Laboratory data

Rb3PrCl6 (Fm-3m) by measurement -> melting point 1040 K
HfCo (Pm-3m) by measurement -> melting point 1910 K
CrSi2 (P6222, polycrystal) by measurement -> melting point 1700 K
C6H14 (P-1) by measurement -> melting point 178 K
SrSiO3 (C2/c) by measurement -> melting point 1850 K
Mg0.999Tm0.001MoO4 (C2/m) by measurement -> melting point 1600 K
Hf (Im-3m) by measurement -> melting point 2500 K
KN3 (I4/mcm) by measurement -> melting point 623 K